The energy gap is 4.3 eV for Te₂P₂O₉, 1.93 eV for K₂Cd₂Te₃, 2.8 eV for beryllium telluride (BeTe) and 1.47 eV for Tl₂TeI₆.